| composition | unit cell, lab-measured |
|---|---|
| Mn3GaN0.92 (Pm-3m, 10 K) | a = 3.898 Å |
| SmCuSi (P6/mmm) | c = 3.845 Å |
| C4H6S4 (P21/c, 293 K) | a = 3.986 Å, b = 11.753 Å, c = 8.154 Å |
| KP(HO2)2 (I-42d, powder) | a = 7.454 Å, c = 6.975 Å |
| Ca2MgP2(H2O5)2 (P-1) | a = 5.734 Å, b = 6.78 Å, c = 5.441 Å |
| C6H14N4NiO12 (P-1, 298 K) | a = 5.27 Å, b = 7.013 Å, c = 10.291 Å |
| MgNiMo3O8 (P63mc, 1.5 K) | a = 5.752 Å, c = 9.856 Å |
| TbSi2Pd2 (I4/mmm) | a = 4.063 Å, c = 9.9 Å, 16.34 Å³ per atom |
| CoH4C4N2Cl2 (Cmmm, 180 K) | a = 7.104 Å, b = 12.001 Å, c = 3.538 Å, 11.60 Å³ per atom |
| YFe5CoGe6 (Cmcm, 295 K) | a = 8.075 Å, b = 17.701 Å, c = 5.123 Å |
| BaTi0.8Sc0.2O2.9 (P63/mmc, 6-layer polytype, 295 K) | a = 5.77 Å, c = 14.141 Å |
| C6H5O2N2Cl (P-1, 295 K) | 11.07 Å³ per atom |
| H4C5NClO2 (P21/c, 293 K) | 11.40 Å³ per atom |
| Eu3AuO6 (P-1) | 14.30 Å³ per atom |
| Zr6Co23 (Fm-3m) | a = 11.516 Å, 13.17 Å³ per atom |
| RbPr2CuS4 (Cmcm, 293 K) | b = 14.032 Å |
| C12H7Cl3 (Cc, 173 K) | 12.11 Å³ per atom |
| Sm4CdPt (F-43m, powder) | a = 13.887 Å |
| C28H10F8S4 (P21/c, 153 K) | a = 6.258 Å |
| LiGaSe2 (I-42d, 296 K) | a = 5.863 Å, c = 10.732 Å |
| Nd2C(NO)2 (P-3m1, powder) | a = 3.884 Å, c = 8.311 Å |
| KMoAsO6 (Pnma, 293 K) | a = 10.679 Å, b = 6.618 Å, c = 6.978 Å, 13.70 Å³ per atom |
| Ti8Bi9 (P4/nmm, tetragonal Ti8Bi9 type) | a = 10.277 Å, c = 7.375 Å |
| KMgP (P4/nmm) | a = 4.446 Å, c = 7.544 Å |